Take the band gap of CaIn₂S₄ to be around 1.98 eV. The accepted value for the band gap of NaIn₅S₈ is about 2.4 eV. Ag₈GeS₆ is a semiconductor. Its band gap is about 1.39 eV. The accepted value for the band gap of Na₂In₂GeS₆ is approximately 3.17 eV.